Table 8. Band-gap energy of some solids
Material	$E_g$ (eV)
TlGaSe2	1.93
AgTlS2	1.1
Tl7Sb2	0
TlBr	2.68
TlNi2S2	0
TlGaSn2Se6	1.86